When BaZrS3 (Pnma, 295 K) is measured, the thermal conductivity is 1.55 W/(m K).

Researchers measured MgSiN2Yb0.02O0.03 (Pna21, 98% dense, 295 K) and found that its thermal conductivity is 22.7 W/(m K).

When La3Ga5.5Ta0.5O14 (P321, along c, 300 K) is measured, the thermal conductivity is 1.7 W/(m K).

Researchers measured Ag8SnSe6 (Pmn21, polycrystal, 96% dense, subtracted, 300 K) and found that its thermal conductivity is 0.2 W/(m K).

Researchers measured Mg0.9Zn0.1O (Fm-3m, 83% dense, 295 K) and found that its thermal conductivity is 8.136 W/(m K).

When CaF2 (Fm-3m, 295 K) is measured, the thermal conductivity is 9.7 W/(m K).

When Zn0.72Be0.06Mg0.22Se (F-43m, 295 K) is measured, the thermal conductivity is 3.962 W/(m K).

When LuPO4 (I41/amd, polycrystal, 98% dense, 293 K) is measured, the thermal conductivity is 11.97 W/(m K).

When AlVFe2 (Fm-3m, polycrystal, subtracted, 300 K) is measured, the thermal conductivity is 22.8 W/(m K).

Researchers measured Cu0.88Ag0.1InTe2 (I-42d, 295 K) and found that its thermal conductivity is 2.9 W/(m K).

Researchers measured GeSb2Te4 (R-3m, in the basal plane, subtracted, 300 K) and found that its thermal conductivity is 1.4 W/(m K).

Researchers measured Ge0.95Sn0.05 (Fd-3m, 770 nm, 295 K) and found that its thermal conductivity is 18 W/(m K).

When Hg0.6Cd0.4Te (F-43m, 298 K) is measured, the thermal conductivity is 0.924 W/(m K).

Researchers measured Nb0.8CoSb (F-43m, subtracted, 295 K) and found that its thermal conductivity is 4.2 W/(m K).

When LiY0.35Lu0.65F4 (I41/a, 300 K) is measured, the thermal conductivity is 4 W/(m K).

Researchers measured CrAgSe2 (R3m, polycrystal, 295 K) and found that its thermal conductivity is 0.55 W/(m K).

Researchers measured Al2O3 (R-3c, in the basal plane, 295 K) and found that its thermal conductivity is 36.3 W/(m K).

Researchers measured Pb0.3Sn0.7Te0.9Se0.1 (Fm-3m, subtracted, 295 K) and found that its thermal conductivity is 0.92 W/(m K).